Measured properties

compound	unit cell (measured)
P2PtC36Cl2F30 (P-1)	14.05 Å³ per atom
YMn0.9Ti0.1O3 (P63cm, doped, hexagonal, 6 K)	a = 6.141 Å, c = 11.37 Å
ZnAu2C4N4 (C2/c, 293 K)	18.57 Å³ per atom
CeAgAs2 (P4/nmm)	a = 4.078 Å, c = 10.526 Å, 21.88 Å³ per atom
TiOs (Pm-3m)	a = 3.08 Å, 14.61 Å³ per atom
SnO2 (P42/mnm, powder)	a = 4.74 Å, c = 3.187 Å
Zn0.9957Al0.0043Se (F-43m, nanostructure)	a = 5.66 Å
CeH3CSO7 (P43, 296 K)	a = 6.997 Å, c = 11.778 Å, 11.09 Å³ per atom
C5H4Cl2Cu3N3 (P21/m, 293 K)	12.80 Å³ per atom
Ti0.85Nb0.25Ru0.9 (Pm-3m)	a = 3.07 Å
Ti1.036Fe0.964H1.7 (Cmmm)	b = 7.036 Å
EuS (Fm-3m, powder)	a = 5.963 Å